| Crystal | $E_g$ (eV) |
|---|---|
| Mo2Re | 0 |
| V3Re7 | 0 |
| Re6S8Br2 | 1.7 |
| Rh3Bi14 | 0 |
| Ti2Rh | 0 |
| RhZr | 0 |
| RhP | 0 |
| EuRhIn | 0 |
| CeRhSn | 0 |
| RhAs2 | 1.15 |